| Crystal | Bandgap (eV) |
|---|---|
| In0.14Ga0.86Sb | 0.55 |
| Ga0.877In0.123As0.112Sb0.888 | 0.58 |
| Cd(InTe2)2 | 1.15 |
| InPd | 0 |
| CuGa0.95In0.05Se2 | 1.65 |
| EuPdIn | 0 |